| Compound | E_g (eV) |
|---|---|
| GeS0.39Se0.61 | 1.33 |
| BaCdGeS4 | 2.58 |
| ZnGeGaN3 | 3.03 |
| YGe | 0 |
| Si0.046Ge0.945Sn0.009 | 0.7 |
| KGaGeSe4 | 2.32 |
| Sr0.25Pb1.75GeSe4 | 1.45 |
| GeBi4Te7 | 0.21 |
| Mg2GeSe4 | 2.02 |
| KEuGeS4 | 1.71 |